Experimental results

CaIrO3 (Cmcm) | experimental | unit cell a = 3.143 Å, b = 9.857 Å, c = 7.292 Å
Ag2N11H3 (P21/c, 220 K) | experimental | unit cell 12.06 Å³ per atom
Pb2Cu(BO3)2 (P21/c) | experimental | unit cell a = 5.631 Å, b = 8.763 Å, c = 6.202 Å
YC2 (I4/mmm) | experimental | unit cell a = 3.677 Å, c = 6.188 Å, 13.95 Å³ per atom